Measured properties

By experiment, one obtains for SmTe (Fm-3m, 1.2e+16 carriers per cm³, Hall, 300 K) a hole mobility of 0.1 cm²/(V s).
Measurements on CuGaS2 (I-42d, 4e+17 carriers per cm³, Hall, 295 K) yield a hole mobility of 15 cm²/(V s).
Measurements on Mn(SbSe2)2 (C2/m, polycrystal, 94% dense, 2.2e+17 carriers per cm³, Hall, 295 K) yield a hole mobility of 0.4 cm²/(V s).
By experiment, one obtains for CoAs3 (Im-3, polycrystal, 99.6% dense, 5.7e+17 carriers per cm³, Hall, 295 K) a hole mobility of 1320 cm²/(V s).
By experiment, one obtains for LaCuOSe (P4/nmm, film, Hall, 295 K) a hole mobility of 8 cm²/(V s).
Measurements on YSbPt (F-43m, Hall, 350 K) yield a hole mobility of 300 cm²/(V s).
By experiment, one obtains for Ga2SbAs (F-43m, 2e+17 carriers per cm³, 295 K) a hole mobility of 100 cm²/(V s).
By experiment, one obtains for P (Cmce, polycrystal, Hall, 295 K) a hole mobility of 350 cm²/(V s).